$E_g$(AgF) = 2.8 eV. AgRhO2 is characterized by a band gap of 1.7 eV.